Some typical values of the bandgap are 4.7 eV for Ca2GdSbO6 and 0.17 eV for Bi(SbTe2)3.